Reported measurements

compound	value (measured) [meV per mol% MnTe]
TePb (Fm-3m): Increase of the band gap of Pb1-xMnxTe per 1 mol% MnTe (1% of Pb replaced by Mn), lower end of the reported range of 38 to 48; positive means the gap widens	38